Laboratory data

formula	exciton binding (measured) [eV]
ZnS (F-43m)	0.04
Ne (Fm-3m, by optical transmission, on a film)	4.22
CdTe (F-43m, roughly)	0.0101
Ga2O3 (C2/m, by spectroscopic ellipsometry, on a single crystal)	0.12
PbI2 (P-3m1, roughly, at about 4 K, from the exciton series)	0.055